The band gap is 3.1 eV for NaVO₃, 1.87 eV for CuAlGaO₄, 2.0 eV for PrO₂ and 2.62 eV for Bi0.6Dy0.4VO4.